The gap is 1.3 eV for CuNbN2, 5.96 eV for BN (hexagonal), 1.98 eV for lithium zinc nitride and 0 eV for titanium mononitride (TiN).